Thorium sesquicarbide (Th2C3) has a band gap of 0 eV. It is a metal. It takes about 3.8 eV to lift an electron across the band gap of Sr2Ni0.6Zn0.4TeO6. The band gap in MgZn3Te4 amounts to about 2.4 eV. Diantimony tritelluride (Sb2Te3) is known to have a band gap of approximately 0.3 eV.